The band gap of CaCsFe4As4 is 0 eV, as it is metallic. Cs2HgSe2(H2O)2 ($E_g$ = 2.4 eV) is a semiconductor.